Band gap
- silver(I) carbonate: 2.5 eV
- Ag3AuSe2: 0.9 eV
- magnesium silver antimonide (MgAgSb): 0.16 eV
- Ag0.5In0.5ZnS2: 1.95 eV